Na2Ca2(CO3)3
Forbidden gap: 6.05 eV

sodium metaantimonate (NaSbO3)
Forbidden gap: 3.6 eV

NaAsS2
Forbidden gap: 2.23 eV

sodium tetrathiovanadate (Na3VS4)
Forbidden gap: 2.1 eV

Na2CaV4O12
Forbidden gap: 2.92 eV

NaInS2
Forbidden gap: 2.3 eV

sodium (Na)
Forbidden gap: 0 eV

Na2SrSnS4
Forbidden gap: 3.12 eV

Cs2NaVCl6
Forbidden gap: 2.64 eV

Na8Pb2(Ge2S6)2
Forbidden gap: 2.43 eV